| Compound | Energy gap (eV) |
|---|---|
| MgY2S4 | 2.38 |
| Y3Ir | 0 |